Band gap
- CuN₃: 4.17 eV
- MnSiN₂: 3.5 eV
- C₁₄H₁₄N₂O₂: 2.5 eV
- Li₃N: 2.2 eV
- YTaN₂O: 2.1 eV
- Zn0.51Ga0.49N0.49O0.51: 2.65 eV
- CH₆BF₄N₃: 6.42 eV
- Zn₃WN₄: 4.0 eV
- Zn₂NCl: 3.21 eV
- NbN0.8: 0 eV